The band gap in Eu₃InP₃ amounts to approximately 0.5 eV.

Co(SiP)₃ possesses a band gap of approximately 1.46 eV.

LaNiPO has a band gap of 0 eV. It is a metal.

The conduction band of Ag₆PS₅Br lies about 1.95 eV above its valence band.

Nb₃P is a metal, with no band gap.

The valence and conduction bands of zinc phosphide are separated by around 1.5 eV.

What is the band gap of Ag₆Ge₁₀P₁₂? It is around 0.76 eV.

CeOs₄P₁₂ is a narrow-gap material. Its band gap is about 0.3 eV.

Na₃In₂P₃ possesses a band gap of 1.27 eV.

Another example is lithium hexathiohypodiphosphate (Li₄P₂S₆), with a band gap of 3.74 eV.